Experiments find that C10H6F3O2 (P-1, 203 K) has a unit cell of 10.5 Å³ per atom. Experiments find that BaGdFe2O5 (Pmma) has a unit cell of a = 8.08 Å, b = 3.86 Å, c = 7.57 Å, 13.1 Å³ per atom. Experiments find that MgInGaO4 (R-3m) has a unit cell of a = 3.3 Å, c = 25.81 Å. Experiments find that Hf0.5Zr0.5C0.87 (Fm-3m) has a unit cell of a = 4.67 Å. Experiment gives K2NaRhF6 (Fm-3m, powder) a unit cell of a = 8.36 Å. Experiments find that Ba5Sn3 (I4/mcm) has a unit cell of a = 9.02 Å, c = 16.78 Å, 42.7 Å³ per atom. Experiments find that LuH2 (Fm-3m, powder) has a unit cell of a = 5.04 Å. Experiment gives CeNi1.56As2 (I4/mmm, 295 K) a unit cell of a = 4.07 Å, c = 9.85 Å. Experiments find that Ba3SrNb2O9 (P63/m) has a unit cell of a = 6.07 Å, c = 15.38 Å, 16.4 Å³ per atom. Experiments find that C5H3N2O2 (P21/c, 295 K) has a unit cell of 11.0 Å³ per atom. Experiment gives UCdO4 (Cmmm) a unit cell of a = 6.85 Å, b = 7.02 Å, c = 3.51 Å, 14.1 Å³ per atom. Experiment gives CeFeAsO (P4/nmm, powder) a unit cell of a = 4 Å, c = 8.65 Å. Experiment gives NbClF8 (Pcca) a unit cell of a = 9.98 Å, b = 5.78 Å, c = 10.52 Å, 15.2 Å³ per atom. Experiments find that FeSeCl7 (P1) has a unit cell of 27.8 Å³ per atom. Experiments find that RuO2 (P42/mnm, powder) has a unit cell of a = 4.49 Å, c = 3.1 Å. Experiments find that CaH4SO6 (C2/c) has a unit cell of 10.3 Å³ per atom. Experiments find that Co2VGa (Fm-3m, powder, L2_1 cubic full Heusler, 300 K) has a unit cell of a = 5.78 Å. Experiments find that C6H5O3 (P-1, 293 K) has a unit cell of 10.8 Å³ per atom. Experiment gives Pb(OCN)2 (Pnma, powder, 298 K) a unit cell of c = 11.72 Å. Experiment gives H12C5N2O (P21/c, 293 K) a unit cell of 8.6 Å³ per atom. Experiment gives KMoF6 (P-4c2, powder) a unit cell of c = 9.97 Å. Experiments find that Sm5Br11 (P21/m) has a unit cell of 31.7 Å³ per atom. Experiment gives FeGa3 (P42/mnm, powder, tetragonal FeGa3 type) a unit cell of a = 6.26 Å, c = 6.55 Å. Experiment gives PdH (Fm-3m, powder, 77 K) a unit cell of a = 4.09 Å. Experiments find that VAg2PO6 (C2/m) has a unit cell of a = 12.43 Å, b = 6.3 Å, c = 6.3 Å. Experiments find that C4H8Cl2N8Zn (P21/c, 293 K) has a unit cell of a = 4.93 Å, b = 14.62 Å, c = 15.5 Å. Experiments find that NiBr2 (R-3m, monolayer, single layer, hexagonal, 6 K) has a unit cell of a = 3.8 Å. Experiment gives Tb2Co3Al9 (Cmcm, powder) a unit cell of c = 9.33 Å. Experiments find that YRu2Si2 (I4/mmm, ThCr2Si2-type body-centered tetragonal) has a unit cell of a = 4.16 Å, c = 9.55 Å. Experiment gives HgSe (F-43m) a unit cell of a = 6.09 Å. Experiments find that H6C6SO2 (P21/c, 293 K) has a unit cell of 11.1 Å³ per atom. Experiment gives CrVO4 (Cmcm, powder, orthorhombic CrVO4-type (phase III), 300 K) a unit cell of a = 5.57 Å, b = 8.21 Å, c = 5.98 Å.